UPt₄Ge₁₂ is a metallic conductor, and has no forbidden gap. For UGe₃, the forbidden gap is zero. What is the forbidden gap of UNi₂Ge₂? It has none, as it is a metal. URhGa is a metal, with no forbidden gap. UFe₂Si₂ is a metal, with no forbidden gap. UPtGa₅ is metallic, so its forbidden gap is 0 eV. U₆Ni is a metal ($E_g$ = 0 eV). The forbidden gap of U is 0 eV, as it is metallic. What is the forbidden gap of U₂Pd₂In? It has none, as it is a metal. FeGa₅U is a metal ($E_g$ = 0 eV).